By experiment, one obtains for Ca2PbO4 (Pbam, from a Tauc plot, at an unstated temperature, by diffuse reflectance, on a powder) an optical gap of 2.9 eV.
By experiment, one obtains for Sr0.99Eu0.01Al4O7 (C2/c, host absorption edge in VUV luminescence excitation, 4 K) an optical gap of 6.3 eV.